Ca2Si5N8 is known to have an energy gap of 4.96 eV. The accepted value for the energy gap of Cu6Si6O18 is 3.52 eV.